With a forbidden gap of about 1.52 eV, Te3Cl2 is a semiconductor. Cs2WO1.3Cl4.7 is a semiconductor. Its forbidden gap is 1.35 eV.